{"formula": "In1.777Sn0.223O3 (Ia-3, doped, cubic bixbyite, optical transmittance, 300 K)", "source": "experimental", "optical gap [eV]": 3.98}
{"formula": "Lu3Al5O12 (Ia-3d, host exciton peak, 8 K)", "source": "experimental", "optical gap [eV]": 7.28}
{"formula": "BaS3 (P-421m, give or take 0.1, at room temperature, from a Tauc plot of transmittance, on a polycrystalline film)", "source": "experimental", "optical gap [eV]": 2.6}
{"formula": "InSe (R3m, few layer, 3 layers, layered, photoluminescence, 8 K)", "source": "experimental", "optical gap [eV]": 1.73}